[experimental] HfRhSn (P-62c): unit cell = a = 7.32 Å, c = 7.15 Å